{"formula": "Mn2AlB2 (Cmmm, powder, 2 K): Net saturation moment at 2 K, averaged over Mn and Fe atoms, with 81% of the Mn replaced by Fe", "source": "experimental", "value [muB per transition-metal atom]": 1.12}
{"formula": "Mn2AlB2 (Cmmm, 5 K): Net saturation moment at 5 K, averaged over Mn and Fe atoms, with 79% of the Mn replaced by Fe", "source": "experimental", "value [muB per transition-metal atom]": 0.93}
{"formula": "Mn3Ga (P63/mmc, polycrystal, 5 K): Net saturation moment at 5 K, averaged over Mn and Fe atoms, of hexagonal Mn2.9Ga with Fe replacing 40% of the Mn (not Ga)", "source": "experimental", "value [muB per transition-metal atom]": 1.05}
{"formula": "Mn3Ga (P63/mmc, polycrystal, 5 K): Net saturation moment at 5 K, averaged over Mn and Fe atoms, of hexagonal Mn2.9Ga with Fe replacing 60% of the Mn (not Ga)", "source": "experimental", "value [muB per transition-metal atom]": 1.54}